Some typical values of the bandgap are 3.02 eV for ZnGa2GeN4, 3.17 eV for Na2In2GeS6, 0.8 eV for Ca3GeO, 2.59 eV for germanium(II) iodide (GeI2), 1.83 eV for Rb2Ag2GeSe4 and 2.3 eV for CsSn0.28Ge0.72Br3.